| Material | $E_g$ (eV) |
|---|---|
| pentasilver orthoperiodate | 1.4 |
| Pd3Ag2S | 0 |
| AgLu | 0 |
| silver gallium sulfide (AgGaS2) | 2.7 |
| Ba3In2Ag2Se2O5 | 1.44 |
| Ag0.25Zn0.75 | 0 |